LaCu2Si2 has no band gap: it is a metal.

The band gap in Cu2I2Se6 amounts to approximately 1.95 eV.

What is the band gap of Cu0.2Ag0.8InTe2? It is approximately 0.93 eV.

Cu2GeS0.6Se2.4 is known to have a band gap of around 1.07 eV.